| Compound | $E_g$ (eV) |
|---|---|
| SrCu2O2 | 3.3 |
| CuTe2Br | 1.2 |
| EuCuBi | 0 |
| Ti0.99Cu0.01O2 | 3.08 |
| Cu1.85Zn0.66Cd0.44SnS4.1 | 1.41 |
| cuprous bromide (CuBr) | 2.99 |